Values from experiment

## Pu (P21/m): Enthalpy change from monoclinic (P21/m) alpha-Pu to fcc delta-Pu in pure plutonium, which passes through the beta and gamma phases on heating; positive means fcc lies higher in enthalpy
Measured results
value: 19.7 J/g